The energy gap is 0 eV for BTa2, 3.22 eV for CoTa2O6, 2.5 eV for KTaN2 and 4.0 eV for NaTaO3.